Experiment gives MgH8C3N2O6 (P212121, 200 K) a unit cell of a = 7.401 Å, b = 7.893 Å, c = 13.769 Å, 10.05 Å³ per atom.

Experiment gives Mn2AlB2 (Cmmm, powder) a unit cell of a = 2.92 Å, b = 11.061 Å, c = 2.896 Å.

Experiments find that TaRu (Pm-3m) has a unit cell of a = 3.187 Å, 16.19 Å³ per atom.

Experiments find that SnH11C6N2Cl3 (P212121, 293 K) has a unit cell of a = 8.333 Å, b = 9.134 Å, c = 14.611 Å, 12.09 Å³ per atom.

Experiments find that TeH6C4N2Cl4 (P-1, 123 K) has a unit cell of 16.34 Å³ per atom.

Experiment gives KEuSiS4 (P21, 170 K) a unit cell of 24.64 Å³ per atom.

Experiment gives C (Fd-3m, 293 K) a unit cell of a = 3.567 Å, 5.67 Å³ per atom.

Experiment gives LiMgP (F-43m) a unit cell of a = 6.021 Å.

Experiment gives SmCuS2 (P21/c) a unit cell of a = 6.471 Å, b = 7.108 Å, c = 6.781 Å.

Experiments find that Nd2O3 (P321) has a unit cell of a = 3.84 Å, c = 6.01 Å, 15.35 Å³ per atom.

Experiment gives RuB (P-6m2) a unit cell of a = 2.851 Å, c = 2.855 Å.

Experiments find that BaPd2 (Fd-3m, powder) has a unit cell of a = 7.953 Å.

Experiment gives Ba3Mg3(BO3)3F3 (P-62m, hexagonal P-62m polymorph) a unit cell of a = 8.804 Å, c = 4.025 Å.

Experiments find that Na3Li3V2F12 (Ia-3d) has a unit cell of a = 12.409 Å, 11.94 Å³ per atom.

Experiment gives Bi1.5Sb0.5YO4Cl (P4/mmm) a unit cell of a = 3.834 Å, c = 8.851 Å.

Experiments find that Br (Cmce, 123 K) has a unit cell of a = 6.67 Å, b = 4.48 Å, c = 8.72 Å, 32.57 Å³ per atom.